Table 2. Band gap of some solids
Material	E_g (eV)
Cs2Ga2S5	2.91
osmium(IV) sulfide	2.0
TaCuS3	1.24
Zn3(PS4)2	3.3
Sr2SnS3F2	3.06
MnC2(SN)2	4.2